CsGdZnS3
Energy gap: 3.7 eV

Cs2SnS14
Energy gap: 2.44 eV

CsAgPSe3
Energy gap: 2.55 eV

caesium
Energy gap: 0 eV

Cs2NaScI6
Energy gap: 3.1 eV

cesium magnesium iodide (CsMgI3)
Energy gap: 4.8 eV